For Cs2Ga2S5, the band gap is about 2.91 eV. The band gap of Cs2KBiCl6 is 3.35 eV. The valence and conduction bands of Cs2AgBr2I are separated by about 3.53 eV. Consider CsSmGeSe4, which has a band gap of around 2.2 eV.